Experiments find that Sm2O2Se (P-3m1, 100 K) has a unit cell of c = 6.909 Å.
Experiment gives C7H5IO3 (C2/c, 120 K) a unit cell of a = 38.467 Å, b = 4.577 Å, c = 19.93 Å.
Experiments find that C5H2BrN2S2 (P21/c, 296 K) has a unit cell of 15.41 Å³ per atom.
Experiment gives Ca2CrN3 (P-1, 173 K) a unit cell of a = 5.556 Å, b = 5.72 Å, c = 6.328 Å.
Experiment gives BaCu2Se2 (Pnma, film) a unit cell of a = 9.594 Å, b = 4.214 Å, c = 10.771 Å.
Experiments find that LaRhO3 (Pnma, 294 K) has a unit cell of a = 5.7 Å, b = 7.897 Å, c = 5.524 Å, 12.43 Å³ per atom.
Experiment gives AgC2N4H3 (C2/c, 298 K) a unit cell of 10.51 Å³ per atom.
Experiments find that NaV6O15 (C2/m, monoclinic beta vanadium bronze, average structure, 300 K) has a unit cell of b = 3.617 Å.
Experiments find that UH6Br2O5 (P21/c, 193 K) has a unit cell of 14.55 Å³ per atom.
Experiment gives LaPtSi (I41md, powder) a unit cell of a = 4.247 Å, c = 14.515 Å.
Experiments find that CsLiF2 (C2/c) has a unit cell of a = 6.01 Å, b = 11.64 Å, c = 8.18 Å.
Experiments find that Sr(GaRh)2 (Fddd) has a unit cell of a = 5.732 Å, b = 10.513 Å, c = 13.437 Å.
Experiment gives C9H30Cl9N3Sb2 (Pc) a unit cell of 12.80 Å³ per atom.
Experiments find that C8H7BrO (Cc, 173 K) has a unit cell of 11.18 Å³ per atom.
Experiments find that Nb0.4Ti0.6S2 (P-3m1) has a unit cell of a = 3.386 Å, c = 5.759 Å.
Experiment gives Ir3W (P63/mmc, powder) a unit cell of a = 5.499 Å, c = 4.394 Å.
Experiment gives Sm0.8La0.2MnSi (P4/nmm) a unit cell of a = 4.051 Å, c = 7.198 Å.
Experiment gives Ni3Sn2S2 (R-3m) a unit cell of a = 5.461 Å, c = 13.188 Å.
Experiment gives LaCoO3 (Pm-3m) a unit cell of a = 3.82 Å, 11.15 Å³ per atom.
Experiment gives Ta3VS6 (P6322) a unit cell of a = 5.727 Å, c = 12.201 Å.
Experiments find that Er2Be2GeO7 (P-421m, powder, 295 K) has a unit cell of c = 4.776 Å.
Experiments find that CdI2 (P63mc) has a unit cell of a = 4.24 Å, c = 54.68 Å, 35.47 Å³ per atom.
Experiment gives FeAu (Fm-3m, 300 K) a unit cell of a = 3.9 Å.
Experiments find that Cu0.83Mn0.17 (Fm-3m, 295 K) has a unit cell of a = 3.679 Å.